The energy gap of NbRe is 0 eV, as it is metallic.

For Nb2B5, the energy gap is zero.

For CeNbO4, the energy gap is around 3.25 eV.

Consider CsLa2Ti2NbO10, which has an energy gap of 3.85 eV.

Nb has an energy gap of 0 eV. It is a metal.

E_g(EuNbO4) = 4.73 eV.